According to lab measurements, H7C5Br2N2ClO (P21/c, 293 K) has a unit cell of 13.19 Å³ per atom.
According to lab measurements, FeH13C5Br4NF (Cmc21, 290 K) has a unit cell of a = 15.05 Å, b = 16.326 Å, c = 10.718 Å, 13.17 Å³ per atom.
In the laboratory, RbScS2 (R-3m) shows a unit cell of a = 3.83 Å.
In the laboratory, C13H18Cl2FeN4O (P1, 110 K) shows a unit cell of 10.32 Å³ per atom.
In the laboratory, CrCuP2S6 (Pc) shows a unit cell of 19.53 Å³ per atom.
In the laboratory, Ge2Sb2Te5 (Fm-3m) shows a unit cell of a = 6.025 Å.
According to lab measurements, H16PbC4I4N2O2 (P21/c, 173 K) has a unit cell of 13.91 Å³ per atom.
In the laboratory, NbSe2Br2 (C2/m, 293 K) shows a unit cell of 25.58 Å³ per atom.
In the laboratory, Sb2S3 (Pnma) shows a unit cell of a = 11.32 Å, b = 3.833 Å, c = 11.233 Å, 24.37 Å³ per atom.
In the laboratory, KNaMg2F6 (Pm-3m) shows a unit cell of a = 3.935 Å.
In the laboratory, DyMnO3 (P63cm) shows a unit cell of a = 6.182 Å, c = 11.453 Å, 12.64 Å³ per atom.
According to lab measurements, Yb3Ga4Ge6 (C2/m) has a unit cell of 21.07 Å³ per atom.
In the laboratory, TiFe2 (P63/mmc) shows a unit cell of a = 4.8 Å, c = 7.78 Å.
According to lab measurements, NaH0.7F0.3 (Fm-3m, 300 K) has a unit cell of a = 4.786 Å.
In the laboratory, SmRuAsO (P4/nmm) shows a unit cell of c = 8.191 Å.
In the laboratory, AgTiF6 (P-1, powder) shows a unit cell of a = 5.16 Å, b = 5.161 Å, c = 5.675 Å.
According to lab measurements, K6MnTe4 (P63mc) has a unit cell of a = 10.911 Å, c = 8.387 Å, 39.30 Å³ per atom.
In the laboratory, TiNiSi (Pnma, powder) shows a unit cell of b = 3.661 Å.
According to lab measurements, ZrGeO4 (I41/a) has a unit cell of a = 4.866 Å, c = 10.55 Å.
In the laboratory, H2C3Br (P212121, 260 K) shows a unit cell of a = 4.126 Å, b = 12.95 Å, c = 26.257 Å, 14.62 Å³ per atom.
In the laboratory, W0.6Mo0.4B2 (P63/mmc) shows a unit cell of a = 2.995 Å, c = 13.915 Å.
In the laboratory, YbPd2Si (Pnma, 298 K) shows a unit cell of a = 7.178 Å, b = 6.934 Å, c = 5.441 Å.
According to lab measurements, Li0.902Mg0.049NbO3 (R3c, doped, ferroelectric R3c) has a unit cell of a = 5.151 Å, c = 13.869 Å.
In the laboratory, InPt3 (Pm-3m) shows a unit cell of a = 3.988 Å, 15.86 Å³ per atom.
According to lab measurements, Zn4B6O13 (I-43m, 140 K) has a unit cell of a = 7.473 Å, 9.07 Å³ per atom.
According to lab measurements, Rb3Pr3P4S16 (P-1) has a unit cell of 26.72 Å³ per atom.
In the laboratory, C9H12N2O (P21, 173 K) shows a unit cell of 8.90 Å³ per atom.
In the laboratory, Cu10Pb2Se4Cl7O16 (C2/m, 293 K) shows a unit cell of 17.64 Å³ per atom.
According to lab measurements, Sr0.94Mn0.81Te1.17O6 (P312, 100 K) has a unit cell of a = 5.108 Å, c = 5.378 Å.
According to lab measurements, KNO3 (R3m, 298 K) has a unit cell of a = 5.47 Å, c = 8.992 Å.
In the laboratory, Eu2Ge3Au (Fmmm, 293 K) shows a unit cell of a = 8.577 Å, b = 9.002 Å, c = 14.855 Å, 23.89 Å³ per atom.
In the laboratory, Li3AuO3 (P42/mnm) shows a unit cell of a = 9.111 Å, c = 3.576 Å, 10.60 Å³ per atom.